Experimental results

P (Cmce, powder, A17 orthorhombic, 300 K): K0', third-order Birch-Murnaghan, 0-5 GPa | measured | value 5.7 1
ZnO (P63mc, powder, 298 K): Local wurtzite parameter u around Mg (Mg-O bond length along c divided by twice the height of the MgO4 tetrahedron), in ZnO with 12.5% of Zn replaced by Mg; larger than the 0.382 around Zn in pure ZnO | measured | value 0.395 1
MgNi3C (Pm-3m): Pressure derivative of the bulk modulus, B' = dB/dP at zero pressure, from the experimental equation of state (B0 = 184 GPa) measured up to 30 GPa; positive means the cell gets harder to compress | measured | value 2.9 1
Au2S (Pn-3m, powder): Pressure derivative of the bulk modulus, dB/dP at zero pressure (positive: stiffens under hydrostatic compression), from a third-order Birch-Murnaghan fit over 0-8 GPa on compression in neon at room temperature (B0 = 18.6 GPa) | measured | value 6.3 1
Sr2SnO4 (I4/mmm, powder, 295 K): Pressure derivative of the bulk modulus, K0' = dK/dP at zero pressure, of I4/mmm Sr2SnO4, from a third-order Vinet fit (K0 = 122 GPa) to the measured cell volume below about 9 GPa at room temperature; positive means it stiffens under pressure | measured | value 3.6 1
NaCl (Fm-3m): refractive index near 600 nm of the rock-salt phase compressed to 28.8 GPa (to 1%), against 1.5434 at 1 atm | measured | value 1.699 1
SnO2 (P42/mnm): Mode Grüneisen parameter, -dln(frequency)/dln(volume), of the B2g Raman mode (774 cm-1, the highest) of rutile SnO2 under pressure up to 14 GPa; positive means the mode stiffens under compression | measured | value 1.49 1
SiO2 (P41212): Pressure derivative of the bulk modulus, dK/dP at zero pressure, of alpha-cristobalite (third-order Birch-Murnaghan fit to volumes under hydrostatic pressure up to 1.6 GPa, with K0 = 11.5 GPa); positive means it stiffens under pressure | measured | value 9 1
GaP (F-43m, film): Sb fraction x on the P site of GaP1-xSbx at which the band gap changes from indirect (lower x) to direct (higher x) | measured | value 0.32 1
V (Im-3m): Fraction of Bi atoms that sit on substitutional V lattice sites (1 = all, with no measurable displacement from the site) for 0.39 at.% Bi implanted into a V single crystal at 5 K, unchanged on warming to 300 K | measured | value 1 1
SiO2 (P42/mnm): Ordinary-ray refractive index at the sodium D line of SiO2 in the alpha-quartz structure (P3221 or its mirror image), lower than that of rutile-type stishovite. This is the index itself, not a difference; the extraordinary-ray index is 1.553 | measured | value 1.544 1
Co (Fm-3m): Pressure derivative K' = dK/dP of the bulk modulus of fcc Co at zero pressure (positive: it stiffens under compression), from a third-order Birch-Murnaghan fit with thermal and magnetic corrections to P-V-T data up to 57 GPa and 2400 K, with V0 fixed at 6.753 cm3/mol and K0 = 196 GPa; uncertainty 0.2 | measured | value 4.7 1
SiC (F-43m, 3-layer polytype): Mode Grüneisen parameter, -dln(frequency)/dln(volume), of the zone-centre LO phonon of 3C-SiC under hydrostatic pressure (positive = stiffens on compression) | measured | value 1.091 1
GeO2 (P42/mnm, film): Refractive index in green light (about 530 nm) of the alpha-quartz-type (P3221) phase of GeO2, as a polycrystalline film; the value of that phase itself, not a difference from rutile | measured | value 1.67 1
MnS2 (Pa-3, powder): Pressure derivative B' = dB/dP of the bulk modulus of pyrite-type MnS2, from a Birch-Murnaghan fit of cell volume under hydrostatic compression (not uniaxial stress) up to 11.7 GPa at room temperature; positive means it stiffens on compression | measured | value 5.1 1
SiO2 (P42/mnm): Pressure derivative of stishovite's isothermal bulk modulus at zero pressure, K0' = dK/dP (positive: stiffens under compression), from a thermal equation of state fitted with K0 fixed at 302 GPa. Uncertainty 0.09 | measured | value 5.24 1